As measured, BC18O2F15 (P-1, 203 K) is found to have a unit cell of 12.77 Å³ per atom.

H3C2Se2N2 (P-1, 293 K) was studied experimentally, and its unit cell equals 13.84 Å³ per atom.

Yb4Rh7Ge6 (Im-3m) was studied experimentally, and its unit cell equals a = 8.253 Å.

K2BiPWO8 (Ibca, 293 K) was studied experimentally, and its unit cell equals a = 7.028 Å, b = 12.476 Å, c = 19.725 Å, 16.63 Å³ per atom.